The band gap in OsAs₂ amounts to 0.9 eV. Eg(osmium sesquisilicide) = 2.3 eV. Mo₃Os is a metallic conductor, and has no band gap. TiOsP has no band gap: it is a metal. Ca₂Os₂O₇ exhibits a band gap of 0.24 eV. NdOs₄Sb₁₂ is metallic, so its band gap is 0 eV.